Table 9. Band gap of some solids
Material	Eg (eV)
CeRu₂Si₂	0
CeRuSi₃	0
RuTe₂	0.25
RuS1.96	1.38
Ru₂Si₃ (orthorhombic)	1.08
RuSb₂Te	1.2